| composition | value [Se atoms per formula unit], measured |
|---|---|
| Na3PSe4 (I-43m, powder): Lowest Se content y at which Na3PS(4-y)Se(y) was still found cubic at room temperature as S replaces Se in Na3PSe4 (y = 4), sampled in steps of 0.5; at y = 1 it is tetragonal, so the boundary lies between y = 1 and 1.5 | 1.5 |
| CoS2 (Pa-3): Approximate Se content x in CoS2-xSex (Se atoms per formula unit; 0.20 is 10% of the S replaced) up to which ferromagnetism survives at 0 K; beyond it the moment and Curie temperature fall rapidly | 0.2 |
| Na3SbS4 (I-43m, powder): Lowest Se content y in Na3SbS4-ySey, sampled in steps of 0.5, at which the room-temperature structure is cubic I-43m; at y = 0.5 and below it is tetragonal P-42(1)c, so the boundary lies between y = 0.5 and 1 (12.5 to 25% of S replaced) | 1 |